Some typical values of the bandgap are 3.8 eV for K2SrTa2O7, 2.4 eV for CaTaO2N, 4.28 eV for MgTa2O6, 0 eV for Ta3Be2, 4.65 eV for Li3TaO4 and 4.1 eV for LiNb0.75Ta0.25O3.